Mo8P5
Bandgap: 0 eV

Ga2Mo2C
Bandgap: 0 eV